Laboratory data

Experiments find that KPF6 (Pa-3) has a unit cell of a = 7.71 Å, 14.3 Å³ per atom.
Experiments find that La0.65Ce0.05Sr0.3Mn0.85Cu0.15O3 (R-3c, ceramic, rhombohedral perovskite, hexagonal setting, 300 K) has a unit cell of a = 5.5 Å, c = 13.33 Å.
Experiments find that Cs2LiLaB2O6 (Pbcm, 296 K) has a unit cell of a = 7.29 Å, b = 10.04 Å, c = 10.4 Å, 15.9 Å³ per atom.
Experiment gives C8H6AgF6N4OPS (Cm, 273 K) a unit cell of 11.3 Å³ per atom.
Experiment gives DyFe1.2Mn0.8 (Fd-3m, 295 K) a unit cell of a = 7.39 Å.
Experiments find that Zn0.858Mg0.142O (P63mc) has a unit cell of a = 3.25 Å, c = 5.19 Å.
Experiment gives C8H10I2N2O2Pd (P-1, 293 K) a unit cell of 13.6 Å³ per atom.
Experiment gives Ho2Ni1.78In (P4/mbm, 12.2 K) a unit cell of a = 7.33 Å, c = 3.61 Å.
Experiment gives EuTiO3 (Pm-3m, powder, cubic perovskite, 300 K) a unit cell of a = 3.9 Å.
Experiments find that NiAsRh (P4/nmm, powder) has a unit cell of a = 3.55 Å, c = 6.16 Å.
Experiments find that Ca2N (R-3m, 298 K) has a unit cell of a = 3.63 Å, c = 18.97 Å, 24.0 Å³ per atom.
Experiment gives U2IrC2 (I4/mmm) a unit cell of a = 3.48 Å, c = 12.48 Å, 15.1 Å³ per atom.
Experiments find that Nd2Zn5Pb (Cmcm, 200 K) has a unit cell of a = 4.46 Å, b = 16.62 Å, c = 9.12 Å, 21.1 Å³ per atom.
Experiment gives H2SO4 (C2/c, 113 K) a unit cell of a = 8.18 Å, b = 4.7 Å, c = 8.56 Å.
Experiment gives SrCuO2 (P4/mmm) a unit cell of a = 3.93 Å, c = 3.43 Å.
Experiment gives Ti3O5 (C2/m, powder, lambda, monoclinic, 300 K) a unit cell of a = 9.83 Å, b = 3.79 Å, c = 9.97 Å.
Experiment gives PbMo0.84W0.16O4 (I41/a) a unit cell of a = 5.43 Å, c = 12.11 Å.
Experiments find that BH5C5NOF3 (P-1, 93 K) has a unit cell of 10.1 Å³ per atom.
Experiments find that Er(MnSi)2 (I4/mmm) has a unit cell of a = 3.9 Å, c = 10.41 Å.
Experiments find that HfOs (Pm-3m) has a unit cell of a = 3.24 Å, 17.0 Å³ per atom.
Experiment gives Ti5Ga3 (P63/mcm) a unit cell of a = 7.6 Å, c = 5.29 Å, 16.5 Å³ per atom.
Experiments find that CsVBr3 (P63/mmc) has a unit cell of a = 7.57 Å, c = 6.32 Å, 31.4 Å³ per atom.
Experiments find that Ba0.75Sr0.25SnO3 (Pm-3m) has a unit cell of a = 4.11 Å.
Experiments find that CsBi4Te6 (C2/m, 293 K) has a unit cell of 36.5 Å³ per atom.
Experiment gives KNaCu3S3O13 (C2/c) a unit cell of 13.4 Å³ per atom.
Experiments find that LaAuSn (P63mc, LiGaGe-type hexagonal, 296 K) has a unit cell of a = 4.74 Å, c = 7.86 Å.
Experiments find that SmFeAsO (P4/nmm, powder, tetragonal ZrCuSiAs-type, 300 K) has a unit cell of a = 3.94 Å, c = 8.49 Å.
Experiments find that NaH9Rh2C5O12 (P21/c) has a unit cell of 10.5 Å³ per atom.
Experiment gives Nb2SC (P63/mmc, powder, 300 K) a unit cell of a = 3.3 Å, c = 11.55 Å.
Experiment gives Pd0.17NbSe2 (P63/mmc, 295 K) a unit cell of a = 3.46 Å, c = 12.7 Å.
Experiments find that NdCd3 (Fm-3m, powder) has a unit cell of a = 7.17 Å.
Experiments find that RbAuO2 (Cmcm) has a unit cell of a = 4.56 Å, b = 12.3 Å, c = 5.96 Å.